Experimental results

[lab-measured] ZrO2 (P42/nmc, nanostructure): In-plane edge of the pseudo-fluorite cell (√2 times the standard P42/nmc a) of tetragonal ZrO2 with 7 mol% Sc2O3 (13% of cations Sc), 25 nm crystallites; almost unchanged from 5.08596 Å at 3 mol% Sc2O3: value = 5.0865 A
[lab-measured] CrPS4 (C2/m, powder, 4 K): Lattice constant c (one layer, half the magnetic cell) of the conventional monoclinic chemical cell at 4 K, in the A-type antiferromagnetic state (ferromagnetic layers alternating in sign along c); the value itself, not a change: value = 6.1058 A